The bandgap of LaNi is 0 eV, as it is metallic.

What is the bandgap of UNi2Ge2? It has none, as it is a metal.

Ni(CN)2 is characterized by a bandgap of approximately 2.0 eV.

Ni4Mo has a bandgap of 0 eV. It is a metal.

Ni3TeO6 is a semiconductor with a bandgap of about 2.6 eV.

Ni2SnU2 is a metal, with no bandgap.

Sr2Ni0.4Zn0.6TeO6 has a bandgap of approximately 3.86 eV.

CeIn2Ni9 has no bandgap: it is a metal.

The bandgap of TaNi2Al is 0 eV, as it is metallic.

The bandgap of U3Bi4Ni3 is about 0.1 eV.